## NH7CuC4O5 (P21/c, 223 K)
Measured results
unit cell: 9.64 Å³ per atom

## LaCu3(RuO3)4 (Im-3, powder, 175 K)
Measured results
unit cell: a = 7.475 Å

## Nd6Mg(SiSe7)2 (P63, 298 K)
Measured results
unit cell: a = 10.543 Å, c = 5.962 Å

## C5H9 (P21/c, 100 K)
Measured results
unit cell: 7.68 Å³ per atom

## Sn0.939Pd1.878Au0.183 (Pnma)
Measured results
unit cell: a = 5.608 Å, b = 4.436 Å, c = 8.132 Å

## MgCd(CO3)2 (R-3, powder)
Measured results
unit cell: a = 4.782 Å, c = 15.697 Å

## Cs2HgPdCl6 (I4/mmm)
Measured results
unit cell: a = 7.432 Å, c = 10.874 Å

## C14H14NiO16 (P-1, 150 K)
Measured results
unit cell: 9.54 Å³ per atom

## GdBi2BrO4 (P4/mmm)
Measured results
unit cell: a = 3.896 Å, c = 9.172 Å, 17.40 Å³ per atom

## KNaAl2As2O9 (Pnma)
Measured results
unit cell: a = 8.237 Å, b = 5.523 Å, c = 17.016 Å, 12.90 Å³ per atom

## Yb (Fm-3m)
Measured results
unit cell: a = 5.486 Å, 41.28 Å³ per atom

## Ca5Ge6Pd6 (Im-3m, 293 K)
Measured results
unit cell: a = 8.776 Å, 19.88 Å³ per atom

## VNbSC (P63/mmc, 293 K)
Measured results
unit cell: a = 3.234 Å, c = 11.214 Å

## RbErO2 (R-3m)
Measured results
unit cell: a = 3.45 Å, c = 19.4 Å

## Na2CoScF7 (Imma)
Measured results
unit cell: b = 10.546 Å

## Yb2Si2O7 (C2/m)
Measured results
unit cell: a = 6.801 Å, b = 8.875 Å, c = 4.707 Å